The band gap of Cu₂ZnSnSe₄ is around 1.0 eV. Ce₂Zn₁₇ is a metal, with no band gap. What is the band gap of Sr2Ni0.8Zn0.2TeO6? It is approximately 3.76 eV. Zn0.11Cd0.89Se has a band gap of 1.82 eV. Take the band gap of Zn₃V₂TeO₁₀ to be 2.96 eV. Another example is Cu2ZnSn0.3Ge0.7S4, with a band gap of 1.98 eV. E_g(Zn0.07Cd0.93S) = 2.5 eV. Cu1.85Zn0.66Cd0.44SnS4.1 is a semiconductor whose band gap is 1.41 eV. ZnTa₂O₆ is a wide-gap material with a band gap of approximately 4.36 eV. CeMgZn₂ is a metal (E_g = 0 eV).